The band gap of Cs(SbS₂)₂ is around 2.05 eV.

CoSb₃ has a band gap of 0.23 eV.

The band gap of TlSbP₂Se₆ is 1.68 eV.

Sb₄Br₂O₅ has a wider band gap (3.4 eV) than Mg3Sb1.2Bi0.8 (0.24 eV).

Ca₂GdSbO₆ is characterized by a band gap of around 4.7 eV.